Some typical values of the gap are 2.2 eV for Y2Ta2O5N2, 3.06 eV for Ti0.96Cu0.04O2, 2.07 eV for holmium ferrite (HoFeO3), 1.99 eV for PrFeO3, 1.91 eV for C8H22N2OBi2I8 and 2.34 eV for GdBi2ClO4.